Some typical values of the energy gap are 4.66 eV for Ba₂ScTaO₆, 3.12 eV for Sr0.97La0.03TiO3, 4.79 eV for Al0.2Ga1.8O3 and 1.0 eV for YTiO₃.